In2O3 (Ia-3, powder): Approximate solubility limit of Fe on the In sites of In2O3 powder made by gel combustion: the Fe content up to which the lattice constant falls linearly by measurement -> value 20 % of In sites
InCuTe2 (I-42d, polycrystal): Upper bound on the solubility of Mn in place of In in CuIn1-xMnxTe2 annealed at 923 K (the limit lies between 5% and 7.5%): the lattice constant a falls linearly with Mn below this content and falls no further above it by measurement -> value 7.5 % of In sites